Values from experiment

When Al0.6Sc0.4N (P63mc, film, wurtzite, in the basal plane) is measured, the static permittivity is 19.

Researchers measured Al0.7Sc0.3N (P63mc, along c) and found that its static permittivity is 13.89.

When AgCl (Fm-3m, at 2 K) is measured, the static permittivity is 9.55.

Researchers measured Mg2Sn0.95Ge0.05O4 (Fd-3m) and found that its static permittivity is 7.9.

Researchers measured KNO3 (Pnma, powder, 293 K) and found that its static permittivity is 4.37.

Researchers measured HgSe (F-43m) and found that its static permittivity is 25.6.

When CoTiO3 (R-3, ilmenite, in the basal plane, 300 K) is measured, the static permittivity is 23.83.

When Pb0.909Sn0.091Te (Fm-3m, 1.6 K) is measured, the static permittivity is 2840.

When Pr2O3 (P-3m1, film) is measured, the static permittivity is 25.

When Sc2FeS4 (Fd-3m, polycrystal) is measured, the static permittivity is 10.

Researchers measured BaBrI (Pnma, orthorhombic) and found that its static permittivity is 9.93.

Researchers measured GdClO (P4/nmm, nanostructure, along c) and found that its static permittivity is 15.3.

Researchers measured Al0.805In0.195N (P63mc, along c) and found that its static permittivity is 11.8.

Researchers measured Bi2Se3 (R-3m, rhombohedral tetradymite, in the basal plane) and found that its static permittivity is 113.

When KI (Fm-3m) is measured, the static permittivity is 5.1.

When GaPO4 (P3121, along c, 293 K) is measured, the static permittivity is 6.6.

When Ca0.7Sr0.3MnO3 (Pnma) is measured, the static permittivity is 34.

When LuCrO3 (Pnma, polycrystal) is measured, the static permittivity is 20.

When InBiO3 (Pnma, film) is measured, the static permittivity is 45.

Researchers measured NaF (Fm-3m) and found that its static permittivity is 5.05.

Researchers measured NdTiTaO6 (Pnma, 95% dense) and found that its static permittivity is 43.1.

Researchers measured TbFeO3 (Pnma, orthorhombic perovskite, along c, 300 K) and found that its static permittivity is 21.7.

Researchers measured Ba2TbNbCe0.018O6.036 (I4/m) and found that its static permittivity is 39.

Researchers measured LiNbO3 (R3c, in the basal plane, 296 K) and found that its static permittivity is 84.2.